Band gap
- calcium magnesium silicide: 0.26 eV
- dicalcium magnesium disilicate (Ca2MgSi2O7): 7.0 eV
- BaPtSi3: 0 eV
- TaGeSi: 0 eV
- IrSi3As3: 1.2 eV
- LaPdSi3: 0 eV
- iron thiosilicate (Fe2SiS4): 1.54 eV
- chromium silicon telluride (CrSiTe3): 0.4 eV
- Co(SiP)3: 1.46 eV
- NaAlSi: 0 eV